{"formula": "LaNi5 (P6/mmm, polycrystal)", "source": "experimental", "melting point [K]": 1634}
{"formula": "Pb (Fm-3m)", "source": "experimental", "melting point [K]": 600}
{"formula": "HfRh3 (Pm-3m)", "source": "experimental", "melting point [K]": 2278}
{"formula": "K3SmCl6 (Fm-3m)", "source": "experimental", "melting point [K]": 1008}
{"formula": "Ce2Zn17 (R-3m)", "source": "experimental", "melting point [K]": 1253}
{"formula": "PrBr3 (P63/m)", "source": "experimental", "melting point [K]": 966}
{"formula": "KHF2 (Fm-3m)", "source": "experimental", "melting point [K]": 512}
{"formula": "Mg2Yb (P63/mmc)", "source": "experimental", "melting point [K]": 991}
{"formula": "Cu2SnS3 (F-43m)", "source": "experimental", "melting point [K]": 1127}
{"formula": "Cu3AsS4 (Pmn21, powder)", "source": "experimental", "melting point [K]": 965}
{"formula": "O5SiYb2 (C2/c)", "source": "experimental", "melting point [K]": 2223}
{"formula": "Ho (P63/mmc)", "source": "experimental", "melting point [K]": 1745}
{"formula": "Eu (Im-3m)", "source": "experimental", "melting point [K]": 1099}
{"formula": "ZrC (Fm-3m)", "source": "experimental", "melting point [K]": 3693}
{"formula": "C6H3I2NO3 (P-1)", "source": "experimental", "melting point [K]": 439}
{"formula": "Cr3(PO4)2 (P21/c)", "source": "experimental", "melting point [K]": 1623}
{"formula": "Tl4PbTe3 (I4/mcm, polycrystal)", "source": "experimental", "melting point [K]": 893}
{"formula": "PtSi (Pnma)", "source": "experimental", "melting point [K]": 1502}
{"formula": "C10H22 (P-1)", "source": "experimental", "melting point [K]": 243.5}
{"formula": "Mg (P63/mmc)", "source": "experimental", "melting point [K]": 923}
{"formula": "AlPd2 (Pnma)", "source": "experimental", "melting point [K]": 1691}
{"formula": "C7H16 (P-1)", "source": "experimental", "melting point [K]": 182.6}
{"formula": "Np (Im-3m)", "source": "experimental", "melting point [K]": 913}